Table 2. Band gap of some solids
Material	Eg (eV)
zinc gallium telluride (ZnGa2Te4)	1.35
MnGa4	0
CuGa0.95In0.05S2	2.41
CuAl0.5Ga0.5O2	2.84